Reported measurements

Mo0.5W0.5Se2 (P63/mmc, monolayer, photoluminescence, 300 K) by measurement -> optical gap 1.57 eV
Cd0.97Pb0.03O (Fm-3m, film, UV/VIS spectrophotometry) by measurement -> optical gap 2.76 eV
Br6Pb4Se (Imm2, at an unstated temperature) by measurement -> optical gap 2.62 eV
Cs3Bi1.2Sb0.8Br9 (P-3m1, absorption edge) by measurement -> optical gap 2.47 eV
WS2 (P63/mmc, monolayer, 2H, photoluminescence) by measurement -> optical gap 1.99 eV
WS0.4Se1.6 (R3m, film, 1 layer, micro-photoluminescence peak, 295 K) by measurement -> optical gap 1.7 eV
YPO4 (I41/amd, powder, exciton peak in VUV luminescence excitation spectrum, 7 K) by measurement -> optical gap 8.55 eV
ScCuCa0.03O2 (R-3m, UV-vis absorption spectra) by measurement -> optical gap 3.9 eV
Sn0.808Mg0.192O2 (P42/mnm, film, optical absorption) by measurement -> optical gap 4.48 eV
EuLiPSe4 (Ama2, at an unstated temperature) by measurement -> optical gap 2.0 eV
C14H10 (P21/c, lowest singlet exciton) by measurement -> optical gap 3.1 eV
MoSe2 (P63/mmc, few layer, 3 layers, 2H, photoluminescence, 300 K) by measurement -> optical gap 1.35 eV
CdO (Fm-3m, film, optical absorption) by measurement -> optical gap 2.1 eV
Li2EuGeS4 (I-42m, reported as an indirect gap, at an unstated temperature) by measurement -> optical gap 2.54 eV
CaSiN2 (Pbca, at an unstated temperature, by diffuse reflectance) by measurement -> optical gap 4.5 eV
Sn0.98Ta0.02O2 (P42/mnm, film, optical spectroscopy) by measurement -> optical gap 4.24 eV